| Compound | Band gap (eV) |
|---|---|
| CdGeP2 | 1.8 |
| YbNi4P2 | 0 |
| Cd2P3I | 1.74 |
| OsP4 | 0.4 |